cesium auride
Gap: 2.5 eV

LaAl3Au
Gap: 0 eV

CeAuSb2
Gap: 0 eV

Au0.5Pt0.5
Gap: 0 eV

K2Au4CdS4
Gap: 2.79 eV

Rb2Au2Cd2S4
Gap: 2.81 eV